Table 5. Band-gap energy of some solids
Material	$E_g$ (eV)
GePb₄Se₅	0.35
Y₃Pt₄Ge₁₃	0
Cd₄GeSe₆	1.77
BaPt₄Ge₁₂	0
LaGe₂	0
Na₂ZnGe₂Se₆	2.36